Laboratory data

compound, source, unit cell
"C4H8P3O2N3Cl4 (Cc, 120 K)", experimental, 13.67 Å³ per atom
LiPd (P-6m2), experimental, "a = 2.751 Å, c = 4.227 Å, 13.85 Å³ per atom"
"Co3O4 (Fd-3m, powder, spinel, 300 K)", experimental, a = 8.075 Å
"NdMgPb (I4/mmm, powder, 295 K)", experimental, "a = 4.51 Å, c = 16.259 Å"
Mo2Ga2C (P63/mmc), experimental, "a = 3.031 Å, c = 18.11 Å"
"BiCu2.4Mn4.6O12 (Im-3, 300 K)", experimental, a = 7.324 Å
LuZn (Pm-3m), experimental, "a = 3.491 Å, 21.27 Å³ per atom"
Ce(OH)3 (P63/m), experimental, "a = 6.489 Å, c = 3.806 Å"
"Ti2GeC (P63/mmc, powder)", experimental, c = 12.93 Å
NaHO (P21/m), experimental, 10.98 Å³ per atom
"CaAl2Ge2 (P-3m1, 293 K)", experimental, "a = 4.176 Å, c = 7.177 Å, 21.68 Å³ per atom"
"FeTiO3 (R3c, powder, LiNbO3-type, hexagonal setting)", experimental, "a = 5.124 Å, c = 13.747 Å"